What is the band gap of CrB? It has none, as it is a metal. The accepted value for the band gap of CrSi2 is around 0.35 eV. CuCrO2's band gap is 3.2 eV. For TbCrO3, the band gap is approximately 3.27 eV. What is the band gap of CrFeAs? It has none, as it is a metal. PbCrO4 is a semiconductor whose band gap is around 2.3 eV. La2CrO6 has a wider band gap (2.39 eV) than CrBr3 (1.48 eV). Another example is NdCrO3, with a band gap of 3.1 eV. Consider PrCrO3, which has a band gap of around 3.2 eV.